Forbidden gap
- Nb2SnO6: 2.3 eV
- BYNO: 3.8 eV
- niobium(IV) telluride (NbTe2): 0 eV
- Nb3Pb: 0 eV